The forbidden gap is 2.68 eV for TlBr, 5.93 eV for KZn₂BO₃Br₂, 5.3 eV for LaBr₃ and 1.6 eV for Cs₂Au₂Br₆.